Q: What unit cell has been measured for H2AuC3SNCl3 (C2/c, 100 K)?
A: 18.1 Å³ per atom.

Q: What unit cell has been measured for C6H11O10N3Cl2 (P21, 115 K)?
A: 10.1 Å³ per atom.

Q: What unit cell has been measured for LaCo5 (P6/mmm)?
A: a = 5.11 Å, c = 3.97 Å.

Q: What unit cell has been measured for CuC6O2N4H4 (P21/c, 293 K)?
A: 10.9 Å³ per atom.

Q: What unit cell has been measured for Rb2B2Se7 (C2/c)?
A: 27.8 Å³ per atom.

Task: give the experimental result for Sr2HoRuO6 (P21/c, powder).
Answer: unit cell a = 5.77 Å, b = 5.78 Å

Q: What unit cell has been measured for Gd2Ti2O7 (R-3m, powder, pyrochlore, rhombohedrally distorted, hexagonal setting, 0.03 K)?
A: a = 7.19 Å, c = 17.62 Å.

Q: What unit cell has been measured for NaFe0.99Co0.01As (P4/nmm, 298 K)?
A: a = 3.95 Å, c = 7.05 Å.

Task: give the experimental result for V0.98W0.02O2 (P42/mnm, nanostructure, 250 K).
Answer: unit cell a = 4.56 Å, c = 2.86 Å

Q: What unit cell has been measured for RbGeBr3 (Pna21)?
A: a = 8.13 Å, b = 7.61 Å, c = 11.25 Å, 34.8 Å³ per atom.

Q: What unit cell has been measured for Ca5Ni15B4 (P63/mmc)?
A: a = 5.12 Å, c = 27.95 Å, 13.2 Å³ per atom.

Q: What unit cell has been measured for VCl2 (P-3m1)?
A: c = 5.83 Å.